Another example is SrFBiS2, with an energy gap of about 1.07 eV. For SrTmCuS3, E_g = 2.57 eV.